Ba₂Ti₂Fe₂As₄O is a metal, with no band gap. Sc₆FeTe₂ is a metallic conductor, and has no band gap. FeCo is metallic, so its band gap is 0 eV. The band gap of FeTi is 0 eV, as it is metallic. $E_g$(K₂Fe₄O₇) = 1.44 eV. BaZr0.96Fe0.04O3 is a wide-gap material. Its band gap is 3.4 eV.